It takes approximately 1.65 eV to lift an electron across the band gap of europium monosulfide (EuS). Consider LiLa3GeS7, which has a band gap of about 3.02 eV. CdGaInS4 exhibits a band gap of approximately 2.58 eV. With a band gap of about 3.4 eV, Li0.6Ag0.4GaS2 is a wide-gap material.